Table 5. Band gap of some solids
Material	E_g (eV)
CuBiSeCl2	1.33
SrLaCuS3	1.86
CuIn0.88Ga0.12Se2	1.02
LaGdCuO4	1.8